LaRhSi is a metal, with no band gap.

For La2C2I2, the band gap is zero.

What is the band gap of LaIn4Au2? It has none, as it is a metal.

LaH2 is a metal (E_g = 0 eV).

La7Pd3 is a metal (E_g = 0 eV).

The band gap of Na2La2Ti3O10 is 3.5 eV.

The band gap of LaRu2 is 0 eV, as it is metallic.

LaFePO is metallic, so its band gap is 0 eV.

How wide is the band gap in AgLa3GeS7? It's 2.5 eV.

It takes around 2.28 eV to lift an electron across the band gap of LaS0.254Se0.746F.